Laboratory data

When In0.56Ga0.44N (P63mc, film, 398 nm, 295 K) is measured, the thermal conductivity is 2.5 W/(m K). When Ge2Sb2Te5 (Fm-3m, 295 K) is measured, the thermal conductivity is 0.63 W/(m K). When Cs4PbCl6 (R-3c, film, 295 K) is measured, the thermal conductivity is 0.3 W/(m K). When In0.79Ga0.21N (P63mc, film, 223 nm, 295 K) is measured, the thermal conductivity is 4.8 W/(m K). Researchers measured CaMg2Bi2 (P-3m1, polycrystal, subtracted, 302 K) and found that its thermal conductivity is 2.9 W/(m K). Researchers measured Y0.99Sc0.01VO4 (I41/amd, in the basal plane, 300 K) and found that its thermal conductivity is 9.8 W/(m K). When MgSiO3 (Pnma, polycrystal, 295 K) is measured, the thermal conductivity is 5.1 W/(m K). Researchers measured TiFeO3 (R-3, polycrystal, 308 K) and found that its thermal conductivity is 2.5 W/(m K). When Pb0.8Sn0.2Te0.7Se0.3 (Fm-3m, subtracted, 295 K) is measured, the thermal conductivity is 0.63 W/(m K). Researchers measured AgBiS2 (Fm-3m, subtracted, 298 K) and found that its thermal conductivity is 0.68 W/(m K). When TlBiSe2 (R-3m, subtracted, 300 K) is measured, the thermal conductivity is 1.1 W/(m K). Researchers measured Li0.5Ag0.5GaSe2 (I-42d, 295 K) and found that its thermal conductivity is 1.2 W/(m K). When YbMg2Sb2 (P-3m1, polycrystal, 95% dense, subtracted, 295 K) is measured, the thermal conductivity is 2.7 W/(m K). Researchers measured La3Cu3Sb4 (I-43d, subtracted, 300 K) and found that its thermal conductivity is 2.5 W/(m K). Researchers measured PbTe0.2Se0.8 (Fm-3m, subtracted, 295 K) and found that its thermal conductivity is 0.89 W/(m K). Researchers measured Sn4Te4PbSe (Fm-3m, subtracted, 295 K) and found that its thermal conductivity is 0.94 W/(m K). Researchers measured Sc0.95Yb0.05BO3 (R-3c, along c, 300 K) and found that its thermal conductivity is 19 W/(m K). Researchers measured ZnSnAs2 (I-42d, polycrystal, 300 K) and found that its thermal conductivity is 5.6 W/(m K). When NbCoSn (F-43m, polycrystal, 95% dense, subtracted, 295 K) is measured, the thermal conductivity is 11 W/(m K). When Pb0.8Sn0.2Se (Fm-3m, subtracted, 295 K) is measured, the thermal conductivity is 1 W/(m K). Researchers measured Al2O3 (R-3c, in the basal plane, 295 K) and found that its thermal conductivity is 38 W/(m K). Researchers measured P (Cmce, along b, 295 K) and found that its thermal conductivity is 4 W/(m K). When Y2O3 (Ia-3, 295 K) is measured, the thermal conductivity is 13 W/(m K). Researchers measured CdS (P63mc, 300 K) and found that its thermal conductivity is 16 W/(m K). Researchers measured KLu(WO4)2 (C2/c, along c, 300 K) and found that its thermal conductivity is 3.9 W/(m K). Researchers measured SnS (Pnma, polycrystal, 99% dense, 323 K) and found that its thermal conductivity is 1.9 W/(m K). When Ge0.88Sn0.12 (Fd-3m, film, 90 nm, 295 K) is measured, the thermal conductivity is 4.3 W/(m K). Researchers measured Sc2O3 (Ia-3, 295 K) and found that its thermal conductivity is 18 W/(m K). Researchers measured SrY2O4 (Pnma, polycrystal, 99% dense, 300 K) and found that its thermal conductivity is 7.6 W/(m K). Researchers measured CoSi0.93Ge0.07 (P213, subtracted, 295 K) and found that its thermal conductivity is 7.5 W/(m K). Researchers measured As2Te3 (R-3m, polycrystal, subtracted, 300 K) and found that its thermal conductivity is 0.6 W/(m K). Researchers measured SnS2 (P-3m1, nanostructure, 16 nm, in the basal plane, 295 K) and found that its thermal conductivity is 3.5 W/(m K).